For Cd2BiVO6, the band gap is 2.78 eV.

For Rb2Au2Cd2S4, the band gap is 2.81 eV.

Cadmium dibromide has a band gap of 4.5 eV.

The conduction band of ZnCd3O4 lies approximately 2.8 eV above its valence band.

The band gap of Cd0.9432Zn0.0568Te is 1.55 eV.

Cd0.9766Zn0.0234Te has a band gap of around 1.51 eV.

The band gap of Cd(LuS2)2 (2.5 eV) is narrower than that of cesium cadmium bromide (4.1 eV).

ZnCd2Se3 has a 1.99 eV band gap.

LaCd3P3 is a semiconductor with a band gap of around 0.73 eV.